K2Mg0.5Zn2.5Se4 (E_g = 3.06 eV) is a wide-gap material. It takes 0.71 eV to lift an electron across the band gap of Mg2Ge0.8Si0.2.